Table 6. Band gap of some solids
Material	$E_g$ (eV)
Sr2InO3CuSe	1.88
Tl2Hg3Se4	1.57
AgBiSe2	0.6
WSe2	1.2